Values from experiment

compound, source, unit cell
"Ni(TePd)2 (Ibam, powder)", measured, "a = 6.31 Å, b = 11.25 Å, c = 5.17 Å"
"C8H24Br3N4O4Pd (C2, 123 K)", measured, 9.4 Å³ per atom
AmBrO (P4/nmm), measured, "a = 3.98 Å, c = 7.64 Å, 20.2 Å³ per atom"
"BaCr2As2 (I4/mmm, powder, ThCr2Si2 type tetragonal, 2 K)", measured, "a = 3.95 Å, c = 13.6 Å"
"FeS (P4/nmm, powder, 298 K)", measured, "a = 3.68 Å, c = 5.03 Å"
"La2Au (Pnma, 295 K)", measured, b = 5.15 Å
InCuS2 (I-42d), measured, "a = 5.52 Å, c = 11.13 Å, 21.2 Å³ per atom"
CsFeH4Cl3O2 (Pcca), measured, "a = 8.98 Å, b = 7.21 Å, c = 11.39 Å, 16.8 Å³ per atom"
"H16PtC3Br4N4O (P21/c, 100 K)", measured, 11.7 Å³ per atom
"Co3Ti (Pm-3m, 295 K)", measured, a = 3.61 Å
"LuAgSn (P63mc, powder)", measured, "a = 4.63 Å, c = 7.23 Å"
La0.75Y0.25FeO3 (Pnma), measured, "a = 5.56 Å, b = 7.81 Å, c = 5.49 Å"
"Cd2H16C3S3N2O14 (P-1, 293 K)", measured, 9.5 Å³ per atom
Ag5PS4Cl2 (Amm2), measured, "a = 7.41 Å, b = 11.14 Å, c = 6.26 Å, 21.5 Å³ per atom"
"TiH10N4F6 (P21, 293 K)", measured, 8.7 Å³ per atom
BeBr2 (Ibam), measured, "a = 5.57 Å, b = 10.4 Å, c = 5.54 Å"